Eg(Sr₂TiO₄) = 3.52 eV. What is the energy gap of Sr₂CaMoO₆? It is 2.7 eV. The energy gap in Sr2Ni0.2Zn0.8TeO6 amounts to 4.05 eV. SrCuO₂ possesses an energy gap of approximately 1.42 eV.